Measured properties

Task: give the experimental result for Sm3S4 (I-43d).
Answer: melting point 2360 K

Task: give the experimental result for Cl3P (Pnma).
Answer: melting point 180 K

Q: What melting point has been measured for SrP2 (P21/c)?
A: 1120 K.

Task: give the experimental result for HfB2 (P6/mmm).
Answer: melting point 3650 K

Q: What melting point has been measured for CIN (R3m)?
A: 420 K.

Q: What melting point has been measured for LiNO3 (R-3c)?
A: 526 K.

Q: What melting point has been measured for C24H12 (P21/c)?
A: 710 K.